| Material | Eg (eV) |
|---|---|
| SiBiTe3 | 0.25 |
| GdV2BiO8 | 2.6 |
| CsBi4Te6 | 0.1 |
| Cs3Bi0.4Sb1.6Br9 | 2.47 |
| Bi6Fe2Ti3O18 | 2.5 |
| BiCu | 0 |
| Bi(SbTe2)3 | 0.17 |
| BiI0.3Br0.7 | 0.2 |
| Bi2Te1.6S1.4 | 0.2 |
| Hg4BiSe2Cl5 | 2.53 |